The band gap is 0 eV for V3Re7, 0 eV for Re, 0 eV for Re2Zr, 0 eV for Cd2Re2O7, 0 eV for CeRh2As2 and 0 eV for ThRh3.